Band gap
- ZrNiSn: 0.46 eV
- Nb3Sn: 0 eV
- La2Au3Sn6: 0 eV
- SnS: 1.08 eV
- Si0.046Ge0.945Sn0.009: 0.7 eV
- InCuSnS4: 1.52 eV
- BiSnSbO6: 2.83 eV
- BaSnO3: 3.1 eV
- Cs2SnCl6: 3.9 eV
- SnTe: 0.18 eV